Band-gap energy
- BaSrInO3F: 4.08 eV
- BaZr0.5Sn0.5O3: 4.2 eV
- Na2BaSnS4: 3.27 eV
- BaY2NiO5: 2.3 eV
- BaSi2O2N2: 6.6 eV
- Ba3N: 0 eV